Band-gap energy
- YPd2Si2: 0 eV
- CuYO2: 3.5 eV
- yttrium sesquichloride (Y2Cl3): 1.14 eV
- yttrium nickel borocarbide: 0 eV
- Ge10Ir4Y5: 0 eV
- Y2Mo4O15: 3.5 eV
- yttrium monobismuthide: 0 eV
- Y3GaO6: 5.49 eV
- Cu3YS3: 1.78 eV
- YTiO3: 1.0 eV